formula, source, unit cell
"La21Mn8Bi7C12 (Fm-3m, 295 K)", measured, "a = 16.61 Å, 23.9 Å³ per atom"
BPH9N3 (P21/c), measured, 9.8 Å³ per atom
"KNp2Se6 (Immm, 296 K)", measured, "a = 4.04 Å, b = 5.53 Å, c = 21.56 Å, 26.7 Å³ per atom"
SrAu3In3 (Pmmn), measured, b = 7.76 Å